ThGa4Co has a band gap of 0 eV. It is a metal.

For Co2CrAl, the band gap is zero.